Another example is Pb₁₉As₂₆S₅₈, with an energy gap of about 1.59 eV.

LaFe₂As₂ has no energy gap: it is a metal.

Ar's energy gap is 14.2 eV.

Ca₅Al₂Sb₆ possesses an energy gap of approximately 0.5 eV.